Laboratory data

Experiments find that B4C (R-3m) has a melting point of 2720 K.

Experiments find that TbBr3 (R-3) has a melting point of 1103 K.

Experiments find that C6H11F6N2P (P21/c) has a melting point of 334.2 K.

Experiments find that C4H6O (C2/c) has a melting point of 222 K.

Experiments find that ThPd (Pnma) has a melting point of 1685 K.

Experiments find that TlHCO2 (Pnna) has a melting point of 374 K.

Experiment gives Rb3LaBr6 (Fm-3m) a melting point of 940 K.

Experiment gives P4O6 (P21/m) a melting point of 297 K.